Take the band gap of PdSe to be approximately 0.2 eV.

Hg0.316Cd0.684Se possesses a band gap of approximately 1.03 eV.

What is the band gap of Cu₃SbSe₃? It is around 0.95 eV.

For Zn0.9Mn0.1Ga2Se4, the band gap is 2.34 eV.

The accepted value for the band gap of AgAlGeSe₄ is about 2.02 eV.

Consider Rb₂Cd(SeO₃)₂, which has a band gap of approximately 4.75 eV.

Another example is Cu₂BaSnSeS₃, with a band gap of around 1.8 eV.

Hg₂GeSe₄ is known to have a band gap of about 1.17 eV.

Cd0.45Mg0.55Se is a semiconductor with a band gap of 2.82 eV.

For Bi₂Se₃, E_g = 0.27 eV.